The valence and conduction bands of LaHfO2N are separated by 3.35 eV. LaPO4 exhibits a bandgap of about 8.7 eV. The valence and conduction bands of LaBr3 are separated by 5.3 eV. The bandgap in LaTmS3 amounts to 1.6 eV. What is the bandgap of Li2La2Ti3O10? It is 3.64 eV. What is the bandgap of LaNiAsO? It has none, as it is a metal. Consider LaVO3, which has a bandgap of 1.1 eV. For CsZnLaTe3, the bandgap is about 2.12 eV. What is the bandgap of LaS? It has none, as it is a metal. LaRu4P12 is metallic, so its bandgap is 0 eV.